| Compound | Eg (eV) |
|---|---|
| Cu6Ge6O24H12 | 3.76 |
| LiGaGe2Se6 | 2.64 |
| Ge2SeS | 1.28 |
| Ti2GeC | 0 |
| Li2GeTeO6 | 4.65 |
| Na2SrGeS4 | 3.8 |